formula, source, unit cell
Te6Cl2O11 (P21/m), lab-measured, 16.12 Å³ per atom
"Ca2Fe2O5 (Pnma, 300 K)", lab-measured, "a = 5.425 Å, b = 14.784 Å, c = 5.593 Å, 12.46 Å³ per atom"
Nd2NiO4 (Cmce), lab-measured, "a = 5.373 Å, b = 12.098 Å, c = 5.591 Å, 12.98 Å³ per atom"
"GaH16C5N3 (P21/c, 150 K)", lab-measured, 9.41 Å³ per atom
CuMnO2 (C2/m), lab-measured, "a = 5.592 Å, b = 2.883 Å, c = 5.892 Å"
"Ba3Sc2O5Cu2Se2 (I4/mmm, powder, layered 32522 type)", lab-measured, "a = 4.181 Å, c = 27.713 Å"
LiMg2Ga (Fm-3m), lab-measured, "a = 6.569 Å, 17.72 Å³ per atom"
"Zr(FeGe)6 (P6/mmm, powder, 300 K)", lab-measured, "a = 5.053 Å, c = 8.028 Å"
"C20H12F2N4O4 (C2/c, 293 K)", lab-measured, "a = 10.8 Å, b = 9.616 Å, c = 17.421 Å"
Na2MgInF7 (Pnma), lab-measured, "a = 10.435 Å, b = 7.345 Å, c = 7.553 Å, 13.16 Å³ per atom"
"C12H13Fe2NO6S2 (P-1, 150 K)", lab-measured, 11.97 Å³ per atom
"KYbO2 (R-3m, powder, 10 K)", lab-measured, "a = 3.397 Å, c = 18.453 Å"
"Sm3FeGaS7 (P63, powder)", lab-measured, a = 9.747 Å
"CsC6O6N2H3 (P-1, 291 K)", lab-measured, 12.15 Å³ per atom
"NbCo2Zn20 (Fd-3m, powder)", lab-measured, a = 13.822 Å
"C24H28Cl4CuN2 (P21, 200 K)", lab-measured, 10.73 Å³ per atom
"LiV2AgO4F4 (P2/c, 100 K)", lab-measured, 11.51 Å³ per atom
Ca(BeN)2 (I4/mcm), lab-measured, "a = 5.561 Å, c = 6.88 Å"
SrB4O7 (Pmn21), lab-measured, "a = 10.724 Å, b = 4.447 Å, c = 4.239 Å, 8.42 Å³ per atom"
"C4H9O2N3 (P21/c, 298 K)", lab-measured, 8.97 Å³ per atom
KNb0.5Ta0.5O3 (Amm2), lab-measured, "a = 3.992 Å, b = 5.649 Å"
"C6BrNF4 (C2/c, 100 K)", lab-measured, 14.11 Å³ per atom
"Na2Li18Ge17 (P31m, 123 K)", lab-measured, "a = 17.09 Å, c = 8.078 Å, 18.41 Å³ per atom"
CsPbBr2.4Cl0.6 (Pnma), lab-measured, "a = 8.182 Å, b = 11.681 Å, c = 8.163 Å"
LaZn2 (Imma), lab-measured, "a = 4.677 Å, b = 7.615 Å, c = 7.749 Å, 23.00 Å³ per atom"
NbFeF6 (R-3), lab-measured, "a = 5.42 Å, c = 14.072 Å, 14.92 Å³ per atom"
Th7Rh3 (P63mc), lab-measured, "a = 10.028 Å, c = 6.293 Å, 27.40 Å³ per atom"
"CuRh2S4 (Fd-3m, ceramic, cubic spinel)", lab-measured, a = 9.79 Å
Am (P63/mmc), lab-measured, "a = 3.474 Å, c = 11.25 Å, 29.40 Å³ per atom"
"BH7CN (P21/c, 100 K)", lab-measured, 8.33 Å³ per atom
TmIn3 (Pm-3m), lab-measured, "a = 4.455 Å, 22.10 Å³ per atom"
GdPd3As2 (C2/m), lab-measured, "a = 16.563 Å, b = 4.046 Å, c = 9.937 Å"